Table 2. Energy gap of some solids
Material	$E_g$ (eV)
CuN3	4.17
Cu(NCS)2	1.3
Hf3N4	1.8
C28H20F4N6	0.81